Researchers measured FeSn (P6/mmm, along c, by optical reflectivity, on a single crystal) and found that its plasma energy is 2.38 eV.
When UPt3 (P63/mmc, roughly, without the carriers' low-frequency mass enhancement, at 1.2 K, from the optical conductivity's sum rule, on a polycrystal) is measured, the plasma energy is 2.6 eV.